C5H6ClN3O2
Bandgap: 2.87 eV

C24H56BiI9N4
Bandgap: 1.58 eV